The bandgap of YbZnSn is 0 eV, as it is metallic.

Ytterbium monoarsenide (YbAs) is a metal, with no bandgap.

For YbFO, the bandgap is about 2.1 eV.

With a bandgap of 0.3 eV, ytterbium hexaboride (YbB6) is a narrow-gap material.

YbPd is a metal, with no bandgap.

For ytterbium (Yb), the bandgap is zero.